Band-gap energy
- ZnBi2O6: 1.8 eV
- Mg3Sb1.5Bi0.5: 0.28 eV
- BaZr0.9999Bi0.0001O3: 4.9 eV
- BiRh: 0 eV